| Crystal | Forbidden gap (eV) |
|---|---|
| Ga1.8In0.2O3 | 4.36 |
| Zn2BHO4 | 5.33 |
| Sr0.97La0.03TiO3 | 3.12 |
| InGaZnO4 | 3.5 |
| CuNb2O6 | 1.9 |
| Bi2CrO6 | 2.05 |